Laboratory data

compound & method & value [eV per unit Ge fraction x] \\
\hline
Si (Fd-3m): Linear coefficient of the low-temperature indirect (X-band) gap of Si1-xGex in the Ge fraction x, i.e. the initial slope from pure Si (1.155 eV), in a quadratic fit whose x^2 term is +0.206 eV; negative means Ge narrows the gap & experiment & -0.43 \\